## Cu (Fm-3m): Volume size factor of Ag dissolved in Cu, (1/V)(dV/dx) = (3/a)(da/dx) in the dilute limit, x being the Ag atomic fraction; positive means the Cu lattice expands (0.4352% in volume per at.% Ag)
Experimental results
value: 0.4352 1 (relative volume change per unit Ag atomic fraction)